What is the band gap of CeTmS3? It is about 1.3 eV. The band gap of SnS1.74Se0.26 is 1.92 eV. The accepted value for the band gap of EuCdGeS4 is about 2.5 eV. What is the band gap of Nb2PdS5? It has none, as it is a metal. For Cu1.10Ga1.09Ge0.91S4, the band gap is 2.49 eV. Cu2HgSnS4 is known to have a band gap of about 0.9 eV. SnS0.4Se1.6 ($E_g$ = 1.41 eV) is a semiconductor. CeYbS3 possesses a band gap of about 1.3 eV. RuAsS has a band gap of around 1.2 eV. Mo6I2S6 has no band gap: it is a metal.